Forbidden gap
- Cd₂GeO₄: 3.15 eV
- GeZr₃: 0 eV
- Pr₂Rh₃Ge₅: 0 eV
- PbGa₂GeS₆: 2.37 eV